SrCu2As2 is a metal, with no bandgap. For Sr0.98Ba0.02SnO3, Eg = 3.97 eV. The conduction band of Sr1.3Pb0.7GeSe4 lies 1.65 eV above its valence band. SrAl2O4 is characterized by a bandgap of approximately 6.5 eV.